The band gap of Li2PbGeS4 is 2.41 eV.

GdAlO3 is characterized by a band gap of 7.08 eV.

Gd2InSbO7 is a semiconductor whose band gap is 2.9 eV.

Gd2O3 is known to have a band gap of 5.3 eV.

The band gap of Gd is 0 eV, as it is metallic.

BiGdO3 has a band gap of 2.25 eV.